Copper tetracyanonickelate (CuNi(CN)4)'s bandgap is 2.7 eV. Consider tricalcium dinitride, which has a bandgap of approximately 1.55 eV. NiC2(SN)2 is a semiconductor whose bandgap is 2.5 eV. Take the bandgap of copper tantalum nitride (CuTaN2) to be 1.5 eV.